Values from experiment

Experiments find that CePd2As2 (I4/mmm, in the basal plane, fitted from 350 to 400 K, from a Curie–Weiss fit, on a single crystal) has an effective paramagnetic moment of 2.6 μB. Experiments find that Pr2Co3Ge5 (Ibam, fitted above 50 K, from the magnetic susceptibility, on a polycrystal) has an effective paramagnetic moment of 3.8 μB.